| Crystal | E_g (eV) |
|---|---|
| KEuGeS₄ | 1.71 |
| Hg₇InS₆Cl₅ | 2.54 |
| Cu₂CdGeS₄ | 2.05 |
| NaAsS₂ | 2.23 |